Experimental results

compound, source, value [Ni atoms per formula unit]
"GdCo5 (P6/mmm, powder): Approximate Ni content x in GdCo5-xNix at which the net low-temperature magnetization (70 kOe, 5-10 K) is least, as the Gd and Co/Ni sublattices cancel; the moment falls with Ni up to this x and rises beyond it", experimental, 1
"GdNi5 (P6/mmm, powder): Approximate Ni content y in GdCo(5-y)Ni(y) at which the low-temperature (5-10 K, 70 kOe) magnetization is least, as Gd and Co/Ni moments cancel (about 80% of Ni replaced by Co); the net moment falls from GdNi5 to here, then rises toward GdCo5", experimental, 1